## CdPSe3 (R-3)
Experimental results
band gap: 2.29 eV

## Sc0.26Ga0.74N (P63mc, wurtzite, optical transmittance, 300 K)
Experimental results
band gap: 3.89 eV

## Tb4Ti(SeO)4 (C2/m, polycrystal, transport gap: twice the Arrhenius activation energy of conductivity below 300 K)
Experimental results
band gap: 0.33 eV

## Ca2PbO4 (Pbam, powder, orthorhombic)
Experimental results
band gap: 2.94 eV

## Cu3NbS3.2Se0.8 (P-43m, diffuse reflectance edge)
Experimental results
band gap: 2.43 eV

## ZnO (P63mc, film, room-temperature ellipsometry)
Experimental results
band gap: 3.37 eV

## Gd2SiO5 (P21/c)
Experimental results
band gap: 5.95 eV

## NaSbS2 (C2/c, film, optical transmission, 295 K)
Experimental results
band gap: 1.61 eV

## PbHfO3 (Pbam, perovskite, optical measurement)
Experimental results
band gap: 3.4 eV

## InSe (R3m, film, layered, electroreflectance (electroabsorption by reflection), 300 K)
Experimental results
band gap: 1.22 eV

## LaMnPO (P4/nmm, infrared transmission, 295 K)
Experimental results
band gap: 1.0 eV

## ZnSnP2 (I-42d)
Experimental results
band gap: 1.68 eV